Table 6. Band-gap energy of some solids
Material	E_g (eV)
EuIr2Si2	0
La2CoIrO6	0.26
Li2IrO3	0.34
Ir3Si5	1.2
CaIr2	0
Sr2IrO4	0.62
GeIrZr	0
Ir	0
CeIr2B2	0
B2Ir3La	0